Task: give the experimental result for C11H11O (P-1, 100 K).
Answer: unit cell 8.82 Å³ per atom

Task: give the experimental result for C9H29Br7N4Pb2 (Cmc21, 293 K).
Answer: unit cell a = 38.91 Å, b = 8.446 Å, c = 8.342 Å, 13.44 Å³ per atom